Laboratory data

Q: What unit cell has been measured for MgH22SO15 (P-1, 250 K)?
A: 9.06 Å³ per atom.

Q: What unit cell has been measured for PbTi0.9Pd0.1O2.9 (P4mm, doped, tetragonal perovskite)?
A: a = 3.91 Å.

Task: give the experimental result for C14H8Cl10F2O2Ti2 (P21/c, 123 K).
Answer: unit cell a = 7.076 Å, b = 18.526 Å, c = 9.358 Å

Task: give the experimental result for SmFe10V2 (I4/mmm).
Answer: unit cell a = 8.53 Å, c = 4.769 Å

Task: give the experimental result for DyCoSn (Pnma).
Answer: unit cell a = 7.156 Å, b = 4.546 Å, c = 7.474 Å, 20.26 Å³ per atom

Task: give the experimental result for CH5O3N7 (P21/c, 153 K).
Answer: unit cell 9.23 Å³ per atom

Q: What unit cell has been measured for C2H2N4O12 (P21/c, 173 K)?
A: a = 7.549 Å, b = 7.3 Å, c = 8.376 Å.

Q: What unit cell has been measured for C6H11O6N15 (P-1, 104 K)?
A: 9.94 Å³ per atom.

Task: give the experimental result for C7H16F3NO3S (P-1, 173 K).
Answer: unit cell 10.01 Å³ per atom

Task: give the experimental result for C12H7ClFN3 (P-1, 293 K).
Answer: unit cell 11.15 Å³ per atom

Task: give the experimental result for Rb2LiAsO4 (Cmc21, powder).
Answer: unit cell a = 5.821 Å, c = 7.924 Å

Task: give the experimental result for LuRh (Pm-3m).
Answer: unit cell a = 3.332 Å, 18.50 Å³ per atom

Task: give the experimental result for CoH11C5SNO7 (P21/c, 293 K).
Answer: unit cell 9.45 Å³ per atom

Q: What unit cell has been measured for ScAuGa (Pnma, powder)?
A: a = 6.594 Å, b = 4.364 Å, c = 7.563 Å.

Q: What unit cell has been measured for Hg3ClO (C2/c)?
A: 22.50 Å³ per atom.

Q: What unit cell has been measured for NaNiF3 (Cmcm, 293 K)?
A: a = 3.029 Å, b = 10.053 Å, c = 7.394 Å.

Q: What unit cell has been measured for SnO (P4/nmm, 296 K)?
A: a = 3.849 Å, c = 4.894 Å, 18.13 Å³ per atom.

Q: What unit cell has been measured for AlH30C6N4O3F7 (P-1, 298 K)?
A: 8.08 Å³ per atom.

Q: What unit cell has been measured for SrGa2O4 (P21/c)?
A: 14.42 Å³ per atom.

Q: What unit cell has been measured for YHoV2O8 (I41/amd)?
A: a = 7.121 Å, c = 6.29 Å.

Q: What unit cell has been measured for Tb2BiO2 (I4/mmm, powder)?
A: c = 13.32 Å.

Q: What unit cell has been measured for C5H9ON5I5Cl (P-1, 293 K)?
A: 16.88 Å³ per atom.

Q: What unit cell has been measured for Sr0.95Ti0.95Cu0.05O3 (Pm-3m)?
A: a = 3.91 Å.

Q: What unit cell has been measured for EuI2 (Pbca)?
A: a = 7.83 Å.